Gd3Sc2Ga3O12's forbidden gap is approximately 6.4 eV.

What is the forbidden gap of ScS? It has none, as it is a metal.

Re2Sc is a metal, with no forbidden gap.

What is the forbidden gap of B4Ru4Sc? It has none, as it is a metal.